Bandgap
- GdMnO3: 1.2 eV
- CsZnGdTe3: 2.12 eV
- Y6Ge2.5S14: 1.71 eV
- Cs2SnGeBr6: 1.9 eV
- Ge0.825Sn0.175: 0.38 eV
- Co2Ge: 0 eV
- RbSmGeSe4: 2.2 eV
- Pb0.91Ge0.09Se: 0.28 eV
- SrGe2O3S2: 3.73 eV
- ZnGeGaN3: 3.03 eV